Table 8. Forbidden gap of some solids
Material	$E_g$ (eV)
SrNb2O6	4.18
Sr	0